Task: give the experimental result for PbSe (Fm-3m, transverse, 4.2 K).
Answer: electron mass 0.031 m_e

Task: give the experimental result for Bi2Te3 (R-3m, film, rhombohedral tetradymite, in the basal plane, 2 K).
Answer: electron mass 0.07 m_e